- CuBi2O4 (P4/ncc, 290 K): unit cell (measured) a = 8.504 Å, c = 5.82 Å, 15.03 Å³ per atom